With a band gap of about 3.38 eV, zinc antimonate (ZnSb2O6) is a wide-gap material. For CsPbCO3F, $E_g$ = 4.15 eV. It takes 0.65 eV to lift an electron across the band gap of vanadium(IV) oxide (VO2). Dy2O2Bi has a band gap of 0 eV. It is a metal.